It takes 5.79 eV to lift an electron across the energy gap of RbZn₂BBr₂O₃.

Pd₅B₂ is metallic, so its energy gap is 0 eV.